Band gap
- HoFe0.5Cr0.5O3: 1.94 eV
- Ba₃LaNb₃O₁₂: 4.07 eV